NiTe2 is a metal, with no bandgap. Take the bandgap of Tl2TeBr6 to be about 2.06 eV.